La4FeSb2S10 is a semiconductor whose energy gap is 1.0 eV. Take the energy gap of LaSO to be around 2.56 eV. For Fe2Ge2La, the energy gap is zero. LaPtBN is a metal, with no energy gap. For LaTl3, the energy gap is zero. The valence and conduction bands of CuLa3GeS7 are separated by 2.57 eV. Eg(La5Cu6.33O4S7) = 2.0 eV. The conduction band of La2CrO6 lies around 2.39 eV above its valence band. For LaRh5, the energy gap is zero. The energy gap of LaNiPO is 0 eV, as it is metallic.